Laboratory data

formula & method & value [nm] \\
\hline
CsBr (Pm-3m): Wavelength of the longer-wavelength of the two strong sigma-polarised optical absorption peaks that the neutral Br interstitial (H centre) introduces below the band gap, at liquid-helium temperature & experiment & 490 \\